The accepted value for the energy gap of Rb₂Au₂Cd₂S₄ is 2.81 eV.

CdI₂ is a wide-gap material with an energy gap of 3.5 eV.

How wide is the energy gap in Pb0.1Cd0.9I2? It's 2.96 eV.

Ba₂CdTeO₆ is characterized by an energy gap of 3.3 eV.

CdS (wurtzite) is a semiconductor with an energy gap of about 2.42 eV.

What is the energy gap of BaCd₂P₂? It is 1.46 eV.